Band-gap energy
- ScNiSb: 0.38 eV
- PdSb2: 0 eV
- SrPt2Sb2: 0 eV
- NaSbSe2: 1.3 eV